SrCuSF
Energy gap: 3.1 eV

Rb2Hg6S7
Energy gap: 1.55 eV

Sr2Sb2S3O2
Energy gap: 2.44 eV

NiS
Energy gap: 0.15 eV

HgSO4
Energy gap: 4.13 eV

Bi1.1Sb0.9Te2S
Energy gap: 0.36 eV